For SrGeOS₂, $E_g$ = 3.9 eV.

The forbidden gap of BaBiClO₂ is about 3.71 eV.